Calcium (Ca) has no band gap: it is a metal.

Another example is Ca3Mn2O7, with a band gap of 1.29 eV.